CuHgSCl ($E_g$ = 1.52 eV) is a semiconductor.

CuAlBrCl₃ possesses an energy gap of approximately 4.39 eV.

The accepted value for the energy gap of Ba₃FeS₄Cl is 1.65 eV.

With an energy gap of approximately 7.0 eV, lanthanum(III) chloride (LaCl₃) is an insulator.

$E_g$(silver monochloride (AgCl)) = 3.2 eV.

Hg₄BiSe₂Cl₅ is characterized by an energy gap of 2.53 eV.